Measured properties

- BaTiO3 (R3m): Ferroelectric Curie temperature with 11% of Ti replaced by Sn, where the transitions from the rhombohedral ground state to cubic merge into one dielectric anomaly (Curie point 130 °C undoped): value (experimental) 41 °C
- ZnNi (P4/mmm): Eutectoid temperature β = NiZn + γ in the Ni-Zn system, the lowest at which the CsCl-type β phase is stable: on cooling below it, β (53.3 at.% Zn) turns into tetragonal NiZn (51.8 at.% Zn) plus a little γ phase: value (experimental) 650 °C
- VO2 (P42/mnm, film, 14 nm): Metal-insulator (rutile to monoclinic, V-V dimerisation) transition temperature of a 14 nm film almost fully strained in tension in the (110) plane by TiO2 (misfit +3.5% along [001], +0.85% along [1-10]); bulk VO2 transforms near 68 °C: value (experimental) 74.8 °C
- BaTiO3 (R3m): Temperature of the transition from rhombohedral to orthorhombic ferroelectric order with 10% of the Ba replaced by Sr (-80 °C in pure BaTiO3): value (experimental) -80 °C
- BeO (P42/mnm, powder): Temperature (± 7 °C) at which wurtzite (alpha) BeO transforms to tetragonal P42/mnm (beta) BeO on heating at ambient pressure; the change back to wurtzite on cooling occurs about 20 °C lower: value (experimental) 2107 °C
- Ta (P42/mnm, film): start of the range (700 to 800 °C) in which metastable tetragonal beta-Ta turns into bcc Ta on heating: value (experimental) 700 °C